{"formula": "Li3CrH12C6O18 (P-1, 296 K)", "source": "experimental", "unit cell": "10.1 Å³ per atom"}